| Compound | Band gap (eV) |
|---|---|
| ZnSb₂O₆ | 3.38 |
| CsZnAgS₂ | 2.12 |
| ZnGaTe₂ | 1.2 |
| Zn₃P₂ | 1.5 |
| ZnCr₂Se₄ | 1.28 |
| Cu₂ZnGeSe₄ | 1.63 |